Tl₂Au₄S₃ has a band gap of 1.63 eV. Tl₂SnTe₅ is a narrow-gap material with a band gap of 0.25 eV. PtTl₂ has no band gap: it is a metal. Tl₂O₃'s band gap is 1.4 eV. TlMg is a metal (Eg = 0 eV). Tl₄PbTe₃ (Eg = 0.19 eV) is a narrow-gap material.